Os2Y is a metal (Eg = 0 eV).

OsSiZr has no band gap: it is a metal.

OsP2 is a semiconductor. Its band gap is 1.2 eV.

The band gap of OsTa is 0 eV, as it is metallic.

BaO3Os has a band gap of 0 eV. It is a metal.

AsHfOs is a metal, with no band gap.